The band gap of molybdenum (Mo) is 0 eV, as it is metallic.

Mo₃Re has a band gap of 0 eV. It is a metal.

Tl₂Mo₆Se₆ is metallic, so its band gap is 0 eV.

InMo₃Se₃ is metallic, so its band gap is 0 eV.